Take the bandgap of Pr3IrO7 to be approximately 0.5 eV.

For Nb0.6Ir0.4, the bandgap is zero.

Eg(distrontium iridium tetroxide) = 0.62 eV.

Ir2Lu is a metallic conductor, and has no bandgap.

IrTi has a bandgap of 0 eV. It is a metal.

It takes 0.25 eV to lift an electron across the bandgap of SrIr4In2Ge4.

IrOsY is a metal, with no bandgap.

Bi2Ir is a metallic conductor, and has no bandgap.

CeIr3B2 is a metal, with no bandgap.

The bandgap of LaIrAs is 0 eV, as it is metallic.